Consider FeSi, which has a band gap of 0.06 eV.

NbSiAs has a band gap of 0 eV. It is a metal.

ReSi1.75 is known to have a band gap of about 0.15 eV.

For Si4P4Ru, E_g = 1.9 eV.

CeCu2Si2 is a metallic conductor, and has no band gap.

LaSi5 is a metallic conductor, and has no band gap.